Task: give the experimental result for K2Ca4Si8O21 (P-1, 298 K).
Answer: unit cell 13.75 Å³ per atom

Task: give the experimental result for ZrTe2 (P-3m1, monolayer, 1T monolayer).
Answer: unit cell a = 4 Å

Q: What unit cell has been measured for NaMo6Se8 (R-3, 300 K)?
A: a = 9.572 Å, c = 11.716 Å, 20.66 Å³ per atom.

Task: give the experimental result for Ca2GeO4 (Pnma, 295 K).
Answer: unit cell a = 11.392 Å, b = 6.785 Å, c = 5.239 Å, 14.46 Å³ per atom

Task: give the experimental result for Na2Se (Fm-3m).
Answer: unit cell a = 6.809 Å, 26.31 Å³ per atom

Task: give the experimental result for BaTi2As2O (P4/mmm, powder).
Answer: unit cell a = 4.046 Å, c = 7.272 Å

Task: give the experimental result for C7H7NO5U (P-1, 100 K).
Answer: unit cell 10.60 Å³ per atom

Task: give the experimental result for SmFePO (P4/nmm, powder).
Answer: unit cell a = 3.878 Å, c = 8.205 Å

Task: give the experimental result for LaNb2MnClO7 (P4/mmm, powder, 295 K).
Answer: unit cell a = 3.899 Å, c = 12.04 Å

Task: give the experimental result for MnC4N6 (Pnnm).
Answer: unit cell a = 6.149 Å, b = 7.316 Å, c = 7.537 Å, 15.41 Å³ per atom

Q: What unit cell has been measured for Nd4Ni3O8 (I4/mmm)?
A: a = 3.917 Å, c = 25.307 Å, 12.94 Å³ per atom.

Q: What unit cell has been measured for NpRu2 (Fd-3m)?
A: a = 7.446 Å, 17.20 Å³ per atom.

Task: give the experimental result for Ni2GeO4 (Fd-3m, powder).
Answer: unit cell a = 8.218 Å

Q: What unit cell has been measured for LiMg2FeO4 (Fm-3m)?
A: a = 4.191 Å.

Task: give the experimental result for TlH2C6S4I4N2 (Pnma, 120 K).
Answer: unit cell a = 12.243 Å, b = 18.452 Å, c = 7.446 Å, 22.13 Å³ per atom

Task: give the experimental result for ZrCo3B2 (P6/mmm).
Answer: unit cell a = 4.863 Å, c = 3.043 Å, 10.39 Å³ per atom

Task: give the experimental result for HoAgSb2 (P4/nmm, polycrystal).
Answer: unit cell a = 4.266 Å, c = 10.42 Å

Q: What unit cell has been measured for USb (Fm-3m)?
A: a = 6.191 Å, 29.66 Å³ per atom.

Q: What unit cell has been measured for YBO3 (Cmcm)?
A: a = 11.335 Å, b = 6.544 Å, c = 8.81 Å, 10.89 Å³ per atom.

Q: What unit cell has been measured for UNi2Si2 (I4/mmm)?
A: a = 3.97 Å.

Task: give the experimental result for C3H8O4N10 (P-1, 163 K).
Answer: unit cell 9.96 Å³ per atom

Q: What unit cell has been measured for MgGa2O4 (Fd-3m)?
A: a = 8.278 Å.

Task: give the experimental result for C11H19N3O3 (P1, 160 K).
Answer: unit cell 8.81 Å³ per atom

Q: What unit cell has been measured for Mg2P2O7 (P21/c)?
A: b = 8.29 Å.

Task: give the experimental result for YNbO4 (C2/c, 302 K).
Answer: unit cell b = 10.955 Å

Task: give the experimental result for ScMnGa (P63/mmc).
Answer: unit cell c = 8.496 Å

Q: What unit cell has been measured for As (P-3m1, film, 1 layer)?
A: a = 3.61 Å.

Q: What unit cell has been measured for TlRuF6 (R-3, powder)?
A: c = 7.74 Å.

Q: What unit cell has been measured for AgH3C5SBrNO3 (C2/c, 296 K)?
A: 12.77 Å³ per atom.

Q: What unit cell has been measured for K6InTe4Cl (P63mc, 298 K)?
A: a = 11.288 Å, c = 8.013 Å, 36.84 Å³ per atom.

Task: give the experimental result for TbMo16O44 (R-3, 293 K).
Answer: unit cell a = 10.767 Å, c = 27.44 Å, 15.06 Å³ per atom

Task: give the experimental result for NdCo1.71As2 (I4/mmm, 293 K).
Answer: unit cell a = 4.006 Å, c = 10.108 Å